composition, source, value [K]
"BaLa(CoO3)2 (P4/mmm, polycrystal): Approximate temperature of the structural change inside the ferromagnetic state of layer-ordered LaBaCo2O6, coinciding with the onset of cluster-glass magnetism: on cooling to it the two apical Co-O bonds become nearly equal, and below it a and c shrink more slowly. No structural change is seen at the 175 K Curie point itself", experimental, 140
"TlI (Pm-3m, nanostructure): Temperature at which orthorhombic (Cmcm) TlI begins to transform to the cubic CsCl type on heating at ambient pressure, in 8.4 nm nanocrystals (phases coexist up to 493 K; reported as similar to bulk); Cmcm is the stable form below it", experimental, 443
"LaSi2Ru3 (P6/mmm, polycrystal): Highest onset temperature of superconducting order under pressure, reached at about 8.5 GPa (up from 7.1 K at ambient pressure); it falls at higher pressures", experimental, 8.7
"V2O3 (R-3c): Néel temperature of stoichiometric V2O3 (no V vacancies, the reference for the V2-yO3 series): first-order transition on cooling from the corundum paramagnetic metal to the monoclinic antiferromagnetic insulator", experimental, 170
"MgB2 (P6/mmm, polycrystal): Superconducting transition temperature (resistive onset) of MgB2 made with a nominal 1 at.% Hf, 0.2 K below the 38.5 K of the undoped sample. Only about a quarter of the Hf was assigned to Mg sites; most of it formed HfB and HfB2 precipitates", experimental, 38.3
Nb3Rh (Pm-3n): Superconducting transition temperature of A15 Nb3Rh with 2% of the Rh atoms replaced by Pd (2.64 K without Pd in the same series), experimental, 2.5
"Tl(FeSe)2 (I4/mmm): Approximate magnetic ordering temperature (partly ferromagnetic order, easy axis c) of TlCu1.55Fe0.45Se2, where Cu replaces 77.5% of the Fe", experimental, 70
"Sr2CrO4 (I4/mmm): Néel temperature of K2NiF4-type Sr2CrO4, below which it is antiferromagnetically ordered", experimental, 112
"LiNbO3 (R3c, powder): Ferroelectric Curie temperature of LiNb0.06Ta0.94O3 (94% of Nb replaced by Ta)", experimental, 999
"Co4N (Pm-3m, film): Magnetic ordering temperature (canted antiferromagnetic or ferrimagnetic order below it) of Co3ZnN, which is Co4N with Zn on all the 12-fold corner sites (one Co in four replaced)", experimental, 25
"MnS2 (Pa-3): Antiferromagnetic Néel temperature of MnS2 under a pressure of 5.3 GPa (all-round compression, not uniaxial stress), up from 48.2 K at atmospheric pressure", experimental, 76
"NaCoO2 (R-3m): Magnetic ordering temperature of three-layer alpha-Na0.9CoO2 (NaCoO2 with 10% of its Na sites vacant), from a paramagnet to an incommensurate spin-density wave with moments along c; about half of the volume is ordered at 1.8 K", experimental, 19
EuAl4Si2Rh (P4/mmm): Temperature of the lock-in transition from incommensurate to commensurate antiferromagnetic (putative up-up-down) order with all of the Rh in EuRhAl4Si2 replaced by Ir; it rises to this value from 10.4 K in the unsubstituted crystal, experimental, 13.2
SiPd2 (P-62m): Ferromagnetic Curie temperature of Pd2Si with Mn in place of a quarter of the Pd (nominal Pd1.5Mn0.5Si), experimental, 498
"Y(Al2Fe)4 (I4/mmm): Antiferromagnetic ordering temperature of stoichiometric YFe4Al8 without excess Fe on Al sites; the reference for Fe-rich YFe4.2Al7.8, which orders at 100 K", experimental, 180
"GdNi2 (Fd-3m): Order-disorder temperature of the Gd vacancies in Gd-deficient Gd(1-x)Ni2 (x given only as between 0 and 0.05): below it the vacancies order into an F-43m superstructure with a doubled cell parameter, above it they are disordered in the cubic Laves phase (Fd-3m)", experimental, 600
"FeCu2SiS4 (Pmn21, polycrystal): Curie-Weiss temperature of Cu2FeSiS4, from a fit of the paramagnetic susceptibility to C/(T - θ); negative means net antiferromagnetic exchange between Fe moments", experimental, -27
"Nb3Sn (Pm-3n, polycrystal): Superconducting transition temperature (approximate) with about half of the Sn replaced by Al, nominal Nb3Al0.5Sn0.5: the broad minimum of the Nb3Sn-Nb3Al series, below the 18.2 K that the source gives for pure Nb3Sn", experimental, 15.3
"Ti (P6/mmm): Superconducting transition temperature of omega-Ti at 40.3 GPa, from the drop in resistance; it rises slowly with further compression", experimental, 2.3
"GdCo5 (P6/mmm): Curie temperature (ferrimagnetic order dominated by the Gd sublattice) of GdNi5, with all the Co replaced by Ni, down from about 1000 K in GdCo5", experimental, 32
"Sr2RuO4 (I4/mmm, powder): Spin-glass freezing temperature (susceptibility maximum, with hysteresis below it) of Sr2RuO4 with 50% of the Ru replaced by Fe; no long-range magnetic order is seen at 1.7 K", experimental, 11
Sr2VO4 (I4/mmm): Approximate temperature at which short-range magnetic order appears when half of the Sr in Sr2VO4 is replaced by La (LaSrVO4); no long-range magnetic order is found down to 0.35 K, experimental, 11
"LaCrGe3 (P63/mmc, powder): Curie temperature of the ferromagnetic order of the Cr sublattice (moments parallel, along c), in a powder studied by neutron diffraction", experimental, 78
"CrGeTe3 (R-3, film, 2 layers): Ferromagnetic transition temperature of a two-layer sheet in a 0.075 T perpendicular field (approximate), against about 68 K in the bulk", experimental, 30
Co (P63/mmc): Experimental temperature of the structural transition of cobalt from hcp (stable below) to fcc (stable above), experimental, 695
"EuO (Fm-3m, film, 6 nm): Ferromagnetic Curie temperature of a 6 nm thick EuO film, lowered from the bulk's 69 K", experimental, 66
"NbB2 (P6/mmm, polycrystal): Superconducting transition temperature (onset) of NbB2 with a nominal 10% of the Nb replaced by Ni, against below 1.3 K in undoped NbB2 and a maximum of 6.0 K at 9% Ni", experimental, 5.3
"MnSn2 (I4/mcm): Temperature (approximate) at which MnSn2, on cooling, changes abruptly from its upper antiferromagnetic state to a second, low-temperature antiferromagnetic state", experimental, 73
"LaMnO3 (R-3c, powder): Approximate Curie temperature below which the Mn spins order ferromagnetically (parallel) in cation-deficient La0.96Mn0.96O3, which stays rhombohedral R-3c at all temperatures", experimental, 200
"MnCoGe (P63/mmc, powder): Temperature at which orthorhombic Pnma transforms to hexagonal P63/mmc on heating, with 30% of Co replaced by Ni; down from 370 K at 14% Ni", experimental, 324
"CoB (Pnma): Ferromagnetic Curie temperature of Co0.1Mn0.9B, that is CoB with 90% of the Co replaced by Mn", experimental, 537
"Sb (R-3m): Melting temperature of rhombohedral (A7) Sb at 5 to 5.7 GPa, where its melting line ends at the triple point with the liquid and the high-pressure phase (approximate value); pressure lowers it from 904 K at ambient pressure", experimental, 830